NaB3P2S10 possesses a gap of approximately 3.42 eV.

The gap in Na3BiO4 amounts to around 2.61 eV.

Na8Sn2(Ge2S6)2's gap is 2.06 eV.

With a gap of 2.29 eV, Na2Ga2SnS6 is a semiconductor.